Forbidden gap
- Bi4O5I2: 2.18 eV
- lanthanum oxide bromide (LaOBr): 5.35 eV
- TaON (P21/c): 2.4 eV
- Sr5Nb4O15: 4.04 eV
- lithium peroxide: 3.0 eV
- Ba2La2Zn(WO6)2: 3.75 eV
- Ti0.9688V0.0312O2: 3.22 eV
- CsZr0.5W1.5O6: 3.5 eV
- copper(II) tantalate (CuTa2O6): 2.4 eV
- MnO2 (β): 0.26 eV